The band gap of CuIn0.88Ga0.12Se2 (1.02 eV) is narrower than that of CuNbO₃ (monoclinic) (2.0 eV).

The band gap is 2.3 eV in Cu0.68Ga0.64Ge0.35S2, against 1.8 eV in KCuCe₂S₆.

Cu0.8Ni0.2 is a metal (E_g = 0 eV).

How wide is the band gap in CuAlBrCl₃? It's approximately 4.39 eV.